Ba5In4Bi5 has no band gap: it is a metal. Bi2O3 (α) has a wider band gap (2.85 eV) than BiTeCl (0.7 eV). Bi6Fe2Ti3O18 has a 2.5 eV band gap. Ba2LaBiO6 is a semiconductor with a band gap of approximately 1.6 eV. How wide is the band gap in Bi2Ga4O9? It's 2.75 eV. Take the band gap of BiS2 to be 1.1 eV. LaBiSSeO has a 0.5 eV band gap. What is the band gap of YBi? It has none, as it is a metal. ZnBi12O20 has a band gap of approximately 2.69 eV.